What is the band gap of Hg₃S₂Cl₂? It is 2.56 eV.

SiH0.8O0.1Cl0.1's band gap is around 2.53 eV.